| Compound | Eg (eV) |
|---|---|
| Al0.25Ga0.25In0.5P | 2.25 |
| Ga0.995B0.005Se | 1.96 |
| Bi₂Ga₄O₉ | 2.75 |
| InGaS₃ | 2.73 |
| GaPt | 0 |
| FeGa2.466Al0.534 | 0.35 |